Consider Cu3O4V, which has an energy gap of 1.17 eV.

Zirconium pyrovanadate (ZrV2O7) and Ti0.9375V0.0625O2 have energy gaps of 2.05 and 2.91 eV, respectively.

Lithium metavanadate (LiVO3) is a wide-gap material with an energy gap of 3.1 eV.